Cs2SnCl5.6Br0.4 is characterized by a band gap of 3.87 eV. How wide is the band gap in Cs1.96K0.04AgBiBr6? It's 1.75 eV. InSb2Se4Br possesses a band gap of approximately 1.35 eV. Cs2SnCl2.68Br3.32 is a wide-gap material with a band gap of about 3.55 eV. Consider InBr, which has a band gap of approximately 2.13 eV. BiBr is characterized by a band gap of around 0.22 eV. Take the band gap of CuBr to be 2.99 eV. It takes 2.54 eV to lift an electron across the band gap of Cs3Bi2Br9. CsSnBr2.01Cl0.99 is characterized by a band gap of 2.1 eV. The valence and conduction bands of BiTeBr are separated by 0.62 eV.